Experiments find that TbSnPd2 (Fm-3m) has a unit cell of a = 6.736 Å, 19.10 Å³ per atom.
Experiments find that V3Pt (Pm-3n) has a unit cell of a = 4.808 Å, 13.89 Å³ per atom.
Experiment gives H3C3IO2 (Cmce, 213 K) a unit cell of a = 6.484 Å, b = 5.637 Å, c = 27.519 Å, 13.97 Å³ per atom.
Experiment gives FePH4N2O4 (Pccn, 293 K) a unit cell of a = 6.311 Å, b = 7.668 Å, c = 8.649 Å, 8.72 Å³ per atom.
Experiment gives MnWO4 (P2/c) a unit cell of 11.58 Å³ per atom.
Experiments find that NdGa2Ni (Cmmm) has a unit cell of a = 4.192 Å, b = 17.564 Å, c = 4.133 Å, 19.02 Å³ per atom.
Experiments find that MnH10C6O10 (P21/c, 294 K) has a unit cell of 9.11 Å³ per atom.
Experiments find that C3H3N7O3 (P-1, 150 K) has a unit cell of a = 5.125 Å, b = 7.715 Å, c = 9.31 Å.
Experiments find that Ba0.5Sr0.5MnO3 (P63/mmc, 4H hexagonal perovskite, 300 K) has a unit cell of a = 5.551 Å, c = 9.14 Å.
Experiments find that IrIn3 (P42/mnm) has a unit cell of a = 6.993 Å, c = 7.191 Å.
Experiments find that BaZr0.5Ti0.5O3 (Pm-3m) has a unit cell of a = 4.096 Å.
Experiment gives Eu2ZnP2 (Cmc21) a unit cell of c = 7.301 Å.
Experiments find that Cs2KBiF6 (Fm-3m) has a unit cell of a = 9.558 Å, 21.83 Å³ per atom.
Experiments find that H7C6N2Cl (P21/c, 173 K) has a unit cell of 10.28 Å³ per atom.
Experiments find that Li2.2As0.2Se0.8 (Fm-3m) has a unit cell of a = 6.016 Å.
Experiment gives Li2PtO3 (C2/m) a unit cell of a = 5.184 Å.
Experiment gives BaZn2P2 (I4/mmm) a unit cell of a = 4.019 Å, c = 13.228 Å, 21.37 Å³ per atom.
Experiment gives RbLa9Ir4O24 (I4/m) a unit cell of a = 7.742 Å, c = 17.798 Å, 14.04 Å³ per atom.
Experiments find that MnCu2SiS4 (Pmn21, 293 K) has a unit cell of a = 7.543 Å, b = 6.446 Å, c = 6.193 Å.
Experiment gives CeFe9Si4 (I4/mcm, tetragonal, ordered NaZn13-derived, 296 K) a unit cell of a = 7.891 Å, c = 11.653 Å.
Experiments find that Tb2Ni1.78In (P4/mbm, 29.9 K) has a unit cell of a = 7.352 Å, c = 3.657 Å.
Experiments find that FePSe3 (R-3, powder, 295 K) has a unit cell of a = 6.257 Å, c = 19.799 Å.
Experiments find that H3C5BrO2 (P21/c, 173 K) has a unit cell of 12.53 Å³ per atom.
Experiment gives SrH18O10 (P4/ncc, 200 K) a unit cell of a = 8.999 Å, c = 11.566 Å, 8.07 Å³ per atom.
Experiment gives Na2MgAlF7 (Imma) a unit cell of a = 7.051 Å, b = 9.968 Å, c = 7.285 Å, 11.64 Å³ per atom.
Experiments find that Mg2P2O7 (P21/c) has a unit cell of c = 9.053 Å.
Experiments find that Tm5Pt2In4 (Pbam, polycrystal, 295 K) has a unit cell of c = 3.578 Å.
Experiments find that KCl0.45Br0.55 (Fm-3m) has a unit cell of a = 6.462 Å.
Experiment gives RbNa2BO3 (Pmmn) a unit cell of b = 6.133 Å.
Experiments find that TiN0.93 (Fm-3m) has a unit cell of a = 4.242 Å.
Experiment gives GeSb4Te7 (P-3m1, trigonal layered 147 phase, 300 K) a unit cell of a = 4.23 Å, c = 23.82 Å.
Experiments find that Ho3TaO7 (Cmcm, powder, 295 K) has a unit cell of a = 7.425 Å, b = 10.493 Å, c = 7.455 Å.